Rhodium diphosphide (RhP₂) has a gap of 1.0 eV.

What is the gap of Ti₂Rh? It has none, as it is a metal.

LaRh₃Si₂ is a metallic conductor, and has no gap.

RhTeCl is a semiconductor with a gap of around 0.7 eV.